[experimental] Li2O (Fm-3m, powder): Relative pressure coefficient (1/frequency)(d frequency/dP) of the Raman-active T2g phonon of antifluorite Li2O under near-hydrostatic compression, not biaxial strain, evaluated at 50 GPa and room temperature, where the mode lies at 758 cm-1. Positive means the frequency rises with compression; uncertainty 0.5 in the same unit: value = 5.5 10^-3 GPa^-1